What is the band gap of Fe2Mo3O8? It is about 1.0 eV. MoP2 is a metal, with no band gap. The conduction band of Rb2Ba(MoO4)2 lies around 4.4 eV above its valence band. Mo3C2 is metallic, so its band gap is 0 eV.